Band gap
- La3TaO7: 4.6 eV
- CaTa2O6: 4.0 eV
- SmTaO4: 3.68 eV
- BTa2: 0 eV
- Ti75Ta25: 0 eV
- Rb6Ta4S25: 2.35 eV